Values from experiment

## ZnGeP2 (I-42d)
Measured results
highest zone-centre phonon: 399 cm⁻¹